The valence and conduction bands of Bi6Fe2Ti3O18 are separated by 2.5 eV.

The band gap in Rb2TiCu2S4 amounts to around 2.19 eV.